[lab-measured] Pa3P4 (I-43d): unit cell = a = 8.24 Å, 20.0 Å³ per atom
[lab-measured] Ti3Al (P63/mmc, 300 K): unit cell = a = 5.77 Å, c = 4.64 Å, 16.7 Å³ per atom
[lab-measured] NaF (Fm-3m, 303 K): unit cell = a = 4.63 Å, 12.4 Å³ per atom
[lab-measured] LuFe10Re2 (I4/mmm): unit cell = a = 8.48 Å, c = 4.74 Å
[lab-measured] NaFe0.97Co0.03As (P4/nmm, doped, tetragonal P4/nmm): unit cell = c = 7.04 Å
[lab-measured] CrSb2 (Pnnm, powder): unit cell = a = 6.03 Å, b = 6.87 Å, c = 3.27 Å
[lab-measured] La3SmNi14 (P63/mmc): unit cell = a = 5.05 Å, c = 24.57 Å
[lab-measured] Na2MgAlF7 (Imm2): unit cell = a = 7.05 Å, b = 9.97 Å, c = 7.29 Å, 11.6 Å³ per atom
[lab-measured] LiScS2 (R-3m, powder): unit cell = c = 18.32 Å
[lab-measured] MoSe2 (P63/mmc, powder): unit cell = a = 3.29 Å
[lab-measured] TlSmP2Se6 (P21, powder, 293 K): unit cell = a = 6.77 Å
[lab-measured] SnS0.8Se1.2 (P-3m1, CdI2-type layered): unit cell = c = 6.05 Å
[lab-measured] Ti0.83Ta0.17 (P6/mmm): unit cell = a = 4.62 Å, c = 2.83 Å
[lab-measured] RbClO4 (F-43m): unit cell = a = 7.65 Å, 18.7 Å³ per atom
[lab-measured] SmNi3Ge3 (I4/mmm): unit cell = a = 4.07 Å, c = 25.14 Å, 14.8 Å³ per atom
[lab-measured] TmH2ClO2 (Pnma, 140 K): unit cell = a = 12.56 Å, b = 3.56 Å, c = 6.2 Å
[lab-measured] C12H6BN2S2 (P-1, 173 K): unit cell = 12.7 Å³ per atom
[lab-measured] FeNiPt2 (P4/mmm): unit cell = c = 3.64 Å
[lab-measured] Pt (Fm-3m): unit cell = a = 3.92 Å, 15.1 Å³ per atom
[lab-measured] SrAgTeF (P4/nmm): unit cell = a = 4.34 Å
[lab-measured] H11RhC6NClO2 (P-1, 180 K): unit cell = 11.2 Å³ per atom
[lab-measured] Nb2As0.4S0.6C (P63/mmc, 293 K): unit cell = a = 3.31 Å, c = 11.69 Å
[lab-measured] RbHgSbSe3 (P21/c): unit cell = a = 7.76 Å, b = 11.23 Å, c = 8.85 Å
[lab-measured] CaAlSiO4F (C2/c, powder, 295 K): unit cell = c = 6.91 Å